| Compound | Band gap (eV) |
|---|---|
| TiB2 | 0 |
| SnB2O3F2 | 5.1 |
| ThPt2B2C | 0 |
| LuOs3B2 | 0 |
| Co3B | 0 |
| B4.3C | 2.09 |
| YRuB2 | 0 |
| Ga0.995B0.005Se | 1.96 |
| YbNi2B2C | 0 |
| Ba2B5O9Cl | 6.56 |